It takes 1.0 eV to lift an electron across the gap of IrSe2. Ir2Y3 has no gap: it is a metal. IrOsY is a metallic conductor, and has no gap. The gap of LaIrP is 0 eV, as it is metallic.